Laboratory data

GdTe3 (Cmcm, 295 K) by measurement -> unit cell a = 4.316 Å, b = 25.6 Å, c = 4.325 Å
Li2Fe(C2O4)2 (P21/c, powder, monoclinic, P21/n setting, 300 K) by measurement -> unit cell a = 7.408 Å, b = 9.988 Å, c = 9.213 Å
EuPdPb (Pnma, powder) by measurement -> unit cell a = 7.519 Å, b = 4.758 Å, c = 8.271 Å
La21Mn8Bi7C12 (Fm-3m, 295 K) by measurement -> unit cell a = 16.607 Å, 23.86 Å³ per atom
Cu3SbSe4 (I-42m, polycrystal, 98.1% dense) by measurement -> unit cell a = 5.649 Å, c = 11.247 Å
BaHfS3 (Pnma, powder) by measurement -> unit cell a = 7.015 Å, b = 9.93 Å, c = 7.001 Å
MnSb2S4 (Pnma) by measurement -> unit cell a = 11.459 Å, b = 3.823 Å, c = 14.351 Å, 22.45 Å³ per atom
C11H8Br2 (P-1, 93 K) by measurement -> unit cell 11.50 Å³ per atom